Experimental results

composition, source, Grüneisen parameter
"Fe (Im-3m, 298 K)", measured, 1.7
"Ca2.99Mg0.01Fe1.96Al0.04Si3O12 (Ia-3d, 295 K)", measured, 1.2
"ZnSb (Pbca, polycrystal, 300 K)", measured, 1.1
"MgO (Fm-3m, polycrystal, 99.95% dense, 307.75 K)", measured, 1.6
"Sb (R-3m, 283 K)", measured, 1
"NaF (Fm-3m, 295 K)", measured, 1.5
"BAs (F-43m, 300 K)", measured, 0.84
"Zr(WO4)2 (P213, 295 K)", measured, -1.2
"Co (P63/mmc, 295 K)", measured, 2
"Fe2SiO4 (Pnma, 298 K)", measured, 1.19
"MgF2 (P42/mnm, 298 K)", measured, 1.21